Table 7. Band gap of some solids
Material	Eg (eV)
Ni2MnGa	0
Cd0.95Mn0.05Te	1.66
Li2MnO3	2.17
MnCdTe2	2.1
Lu2NiMnO6	1.56
bismuth manganese trioxide (BiMnO3)	0.9
MnAs3H4S6N	2.08
Ca5MnPb3	0
yttrium manganite	1.28
Mn0.47Zn0.53SiN2	3.8